Ba3Sc0.5In1.5O5Cu2S2
Band-gap energy: 2.09 eV

Ca₃GeO
Band-gap energy: 0.8 eV

AgSbO₃ (ilmenite)
Band-gap energy: 2.4 eV

BiOF
Band-gap energy: 3.6 eV